Energy gap
- Sr₂MnGe₂O₇: 3.5 eV
- distrontium iridium tetroxide: 0.62 eV
- GAB (GdAl₃(BO₃)₄): 7.08 eV
- La₂O₂SO₄: 5.3 eV
- C₅H₆ClN₃O₂: 2.87 eV
- ytterbium orthovanadate (YbVO₄): 3.79 eV
- La₃TaO₇: 4.6 eV
- Bi(BO₂)₃: 4.55 eV
- Ce₂TeO₂: 2.1 eV
- Pu₂TeO₂: 0.65 eV